[experimental] CdCr2Se4 (Fd-3m, from the magnetic susceptibility): Curie-Weiss temperature = 184 K
[experimental] Ni3(SeO3)3H2O (P-1, from a fit above 100 K, by magnetic susceptibility): Curie-Weiss temperature = -85 K